The band gap is 1.78 eV in CsCdInTe₃, against 1.66 eV in GaTe.

The band gap of Bi0.6Sb1.4Te3 is 0.18 eV.

For CsBi₄Te₆, the band gap is 0.1 eV.

The band gap of CdMoTeO₆ is about 3.59 eV.

Take the band gap of Ag₂SnTe₃ to be 0.08 eV.